| Compound | Bandgap (eV) |
|---|---|
| BiOBr0.375I0.625 | 1.76 |
| dysprosium oxide (Dy2O3) | 5.0 |